{"formula": "Fe3Sn (P63/mmc, powder, 5 K): Saturation magnetisation (moment per unit volume) of the ferromagnetic state (Fe spins parallel) at 5 K", "source": "lab-measured", "value [MA/m]": 1.23}